Measured properties

composition & method & elastic constant C33 [GPa] \\
\hline
Mg2SiO4 (Pnma) & experiment & 328 \\